Measured properties

composition, source, unit cell
Na2S5 (Pnma), measured, "a = 7.654 Å, b = 14.51 Å, c = 5.846 Å, 23.19 Å³ per atom"
K5CeCo2N12O24 (Pn-3), measured, "a = 10.49 Å, 13.12 Å³ per atom"
La3Si2ClO8 (C2/c), measured, 14.80 Å³ per atom
"Cs2AlF5 (Pmn21, 295 K)", measured, "a = 6.362 Å, b = 12.752 Å, c = 11.41 Å, 19.29 Å³ per atom"
BaAl2 (Fd-3m), measured, a = 8.702 Å
NaCrS2 (R-3m), measured, c = 19.485 Å
"Dy3Cu4Sn4 (Immm, powder)", measured, "a = 4.431 Å, b = 6.911 Å, c = 14.612 Å"
"DyFe4Cu3O12 (Im-3, 300 K)", measured, "a = 7.314 Å, 9.78 Å³ per atom"
"CsFeBP3O11 (Pnma, 293 K)", measured, "a = 8.537 Å, b = 12.783 Å, c = 8.335 Å, 13.38 Å³ per atom"
"InH12N3F6 (P21/c, 113 K)", measured, 9.13 Å³ per atom
Ga9Ir2 (Pc), measured, 16.48 Å³ per atom
"NdP5O14 (P21/c, 260 K)", measured, 12.81 Å³ per atom
"PrMnSbO (P4/nmm, powder, 293 K)", measured, c = 9.472 Å
TaSi2 (P6222), measured, "a = 4.77 Å, c = 6.55 Å"
BaMnF5 (P212121), measured, "a = 4.881 Å, b = 5.811 Å, c = 14.115 Å, 14.30 Å³ per atom"
B2W (P63/mmc), measured, "a = 2.983 Å, c = 13.879 Å, 8.91 Å³ per atom"
"Cd0.96Ni0.04S (P63mc, nanostructure)", measured, "a = 4.116 Å, c = 6.713 Å"
"Co2TiSi (Fm-3m, L2_1 Heusler, 300 K)", measured, a = 5.733 Å
CaCO3 (Pnma), measured, "a = 5.742 Å, b = 4.963 Å, c = 7.968 Å, 11.35 Å³ per atom"
"C5H4 (P21, 143 K)", measured, 9.69 Å³ per atom
FeCl2 (R-3m), measured, a = 3.6 Å
"C14H10CuN2O8 (P-1, 293 K)", measured, 9.48 Å³ per atom
"VNiSi (Pnma, powder)", measured, c = 6.904 Å
"Al2SiO5 (Pnnm, 295 K)", measured, "a = 7.799 Å, b = 7.905 Å, c = 5.559 Å, 10.71 Å³ per atom"
AcClO (P4/nmm), measured, "a = 4.25 Å, c = 7.08 Å"
"CaH6C6O8 (P-421c, 100 K)", measured, "a = 7.87 Å, c = 13.437 Å, 9.91 Å³ per atom"
Nd4Co3O10 (P21/c), measured, 11.70 Å³ per atom
"RbC6O6N2H5 (P21/c, 293 K)", measured, 11.29 Å³ per atom
"LiVSi2O6 (C2/c, powder, 295 K)", measured, "a = 9.657 Å, b = 8.623 Å, c = 5.287 Å"
"Ce3HfSb5 (P63/mcm, 295 K)", measured, c = 6.3 Å
"NdRuPO (P4/nmm, powder)", measured, "a = 4.009 Å, c = 8.167 Å"
"Ta2H6C2Se2Cl8O (C2/c, 120 K)", measured, 19.47 Å³ per atom